The valence and conduction bands of NiMoO4 (C2/m) are separated by 2.2 eV.

EuNiGe3 is a metal ($E_g$ = 0 eV).